{"formula": "UPt (P21)", "source": "lab-measured", "unit cell": "21.64 Å³ per atom"}
{"formula": "Dy2H16S3O20 (C2/c, 293 K)", "source": "lab-measured", "unit cell": "9.79 Å³ per atom"}
{"formula": "CdC5ON6H5I (P21/c, 296 K)", "source": "lab-measured", "unit cell": "14.42 Å³ per atom"}
{"formula": "VPd2 (Immm)", "source": "lab-measured", "unit cell": "a = 2.75 Å, b = 3.751 Å, c = 8.25 Å, 14.18 Å³ per atom"}